The band gap of Pd3Ag2S is 0 eV, as it is metallic.

Yb2S3 is a semiconductor whose band gap is 2.38 eV.

The valence and conduction bands of Pb10Ag3Sb11S28 are separated by around 1.39 eV.

NaCu5S3 has a 0.49 eV band gap.

Cs2CdGe3S8 is characterized by a band gap of about 3.38 eV.

Ba2Sb2O2S3 has a 2.78 eV band gap.